Reported measurements

KNa2BO3 (Pmmn) | measured | unit cell a = 5.602 Å, b = 6.039 Å, c = 5.568 Å, 13.45 Å³ per atom
MnVSbO6 (Pbcn) | measured | unit cell a = 4.66 Å, b = 17.143 Å, c = 4.96 Å, 11.01 Å³ per atom
ErCo2B2C (I4/mmm, 295 K) | measured | unit cell c = 10.59 Å
Ta3Fe0.9S6 (P6322, 293 K) | measured | unit cell a = 5.74 Å, c = 12.24 Å